Table 9. Forbidden gap of some solids
Material	Eg (eV)
Li0.02Mg0.99Zr0.99N2	2.0
Zr₅Ge₃	0